| composition | unit cell, experimental |
|---|---|
| Nb3Al (Pm-3n) | a = 5.183 Å |
| CoH8C6N6O2 (C2/m, 293 K) | 10.98 Å³ per atom |
| HoVO4 (I41/a, powder) | a = 5.021 Å, c = 11.209 Å |
| BaGa2GeSe6 (R3, 93 K) | a = 10.008 Å, c = 9.09 Å |
| AlBP2H5NO9 (P21/c, 295 K) | 9.30 Å³ per atom |
| ScIrGa (P63/mcm) | a = 9.136 Å |
| Cd(InTe2)2 (I-4) | a = 6.205 Å, c = 12.401 Å |
| Ba2Si (Pnma) | a = 8.43 Å, b = 5.4 Å, c = 9.88 Å |
| TlInSiS4 (Pnma) | a = 17.038 Å, b = 7.285 Å, c = 11.74 Å, 26.02 Å³ per atom |
| MnPd (P4/mmm) | a = 2.877 Å, c = 3.585 Å, 14.84 Å³ per atom |
| Nd0.4Gd0.6AlO3 (Pnma, 295 K) | c = 5.284 Å |
| Ho2Sb5 (P21/m) | 27.37 Å³ per atom |
| TmPt (Pnma, polycrystal) | a = 6.855 Å, b = 4.446 Å, c = 5.496 Å |
| CdH10C2N2Cl4 (P21/c, 298 K) | 12.13 Å³ per atom |
| NdP5O14 (P21/c, 220 K) | 12.82 Å³ per atom |
| Rb2Li2SiO4 (P-1, powder) | a = 5.47 Å |
| CuHgSBr (Pbam) | a = 10.037 Å, b = 18.336 Å, c = 4.124 Å, 23.72 Å³ per atom |
| LuP3O9 (R-3, 100 K) | a = 20.911 Å, c = 12.086 Å, 14.67 Å³ per atom |
| Ni3S2 (R32) | a = 5.741 Å, c = 6.976 Å, 13.28 Å³ per atom |
| Bi2Se3 (R-3m, powder, rhombohedral, hexagonal setting, 300 K) | a = 4.14 Å, c = 28.701 Å |
| ReH12C4O (C2/c, 150 K) | 9.17 Å³ per atom |
| PdTe (P63/mmc, powder, NiAs-type hexagonal) | a = 4.152 Å, c = 5.671 Å |
| Re4(As2S)3 (F-43m) | a = 9.861 Å |
| NaErS2 (R-3m, 293 K) | a = 3.933 Å, c = 19.8 Å, 22.11 Å³ per atom |
| C14H18CoN2O5 (P1, 220 K) | 11.42 Å³ per atom |
| NdMnSbO (P4/nmm, powder, 293 K) | a = 4.166 Å |
| HfCl (R-3m, powder) | a = 3.37 Å, c = 26.582 Å |
| H11C4SNO2 (Pmn21, 100 K) | a = 7.733 Å, b = 6.629 Å, c = 6.587 Å, 8.89 Å³ per atom |
| Cs2MgH4 (I4/mmm, powder) | a = 4.326 Å, c = 14.76 Å |
| FeNiP6 (Im-3) | a = 7.753 Å |
| BaSn3 (P63/mmc, hexagonal Ni3Sn type, 120 K) | a = 7.228 Å, c = 5.469 Å |
| Mg3Al2Si3O12 (Ia-3d, 298 K) | a = 11.456 Å, 9.40 Å³ per atom |